NaAg2 has a band gap of 0 eV. It is a metal. The valence and conduction bands of NaZrCuS3 are separated by 1.4 eV.